Experimental results

[experimental] V15Ni (Im-3m): unit cell = a = 3.013 Å
[experimental] C10H10N4NiO6 (P-1, 293 K): unit cell = 11.19 Å³ per atom
[experimental] LuAlSi (Cmcm, 295 K): unit cell = a = 3.961 Å, b = 10.047 Å, c = 5.61 Å
[experimental] ErInRh (P-62m): unit cell = a = 7.465 Å, c = 3.84 Å, 20.59 Å³ per atom
[experimental] CrMnFeCoNi (Fm-3m, 295 K): unit cell = a = 3.599 Å
[experimental] Ce2RhSi2Ge (P63/mmc, AlB2-derived hexagonal): unit cell = a = 8.226 Å, c = 8.52 Å
[experimental] MnPt3 (Pm-3m): unit cell = a = 3.9 Å, 14.83 Å³ per atom
[experimental] (NH4)2Hg2SCl4O3 (P21/m): unit cell = a = 9.712 Å, b = 6.138 Å, c = 10.401 Å
[experimental] Cs3Sb2Br9 (P-3m1): unit cell = a = 7.93 Å, c = 9.716 Å, 37.80 Å³ per atom
[experimental] C6H18N2PbBr6 (P21/c, layered perovskite, Dion-Jacobson-like, Br2 intercalated, 173 K): unit cell = a = 14.136 Å, b = 8.123 Å, c = 7.93 Å
[experimental] EuCuP (P63/mmc, powder, 15 K): unit cell = a = 4.11 Å, c = 8.16 Å
[experimental] Cd2P3I (Cc): unit cell = a = 8.243 Å, b = 9.334 Å, c = 7.516 Å